[lab-measured] Si (Fd-3m, 295 K): Lower end of the band (115-130 W/(m K)) of room-temperature thermal conductivities of diamond-cubic Si compressed from above 1 GPa up to the transition near 11 GPa, with no discernible pressure dependence within the band (146 W/(m K) at 0 GPa with the largest laser spot; the scatter is comparable to the spot-size effect): value = 115 W/(m K)